Reported measurements

In the laboratory, TlCl (Pm-3m, load 4.9 N) shows a Knoop hardness of 0.126 GPa.